Measured properties

GaAgS2 (I-42d): Pressure coefficient dEg/dP of the direct band gap of AgGaS2 under hydrostatic pressure; positive means the gap widens. Approximate linear slope from ambient pressure to 10.2 GPa, with no break at the second-order chalcopyrite-to-monoclinic transition near 4 GPa | lab-measured | value 4 10^-2 eV/GPa